It takes 10.4 eV to lift an electron across the band gap of LiSrAlF6. Another example is LiCl, with a band gap of around 9.4 eV. The band gap of Li3AlP2 is about 2.75 eV. Li0.1Zn0.9Ge1.1Ga0.9N3 possesses a band gap of 3.1 eV.